The band gap of Sr₂MoO₄ is 0 eV, as it is metallic. What is the band gap of FeZnMo₃O₈? It is 1.2 eV. La₂MoO₆ is a wide-gap material. Its band gap is around 3.65 eV. For BaMo₆Se₈, the band gap is zero. MoIr is a metallic conductor, and has no band gap. MoH₂Te₂O₈ is known to have a band gap of 3.39 eV. For Mo₄Ru₂Se₈, the band gap is 1.3 eV. For LuMo₆S₈, the band gap is zero. Mo₃Tc has no band gap: it is a metal. LiMo₆S₈ has no band gap: it is a metal.